For Co2Si, the band gap is zero. Er2Al3Si2 is metallic, so its band gap is 0 eV.